As measured, CeRhAl4Si2 (P4/mmm, 295 K) is found to have a unit cell of a = 4.227 Å, c = 8.047 Å.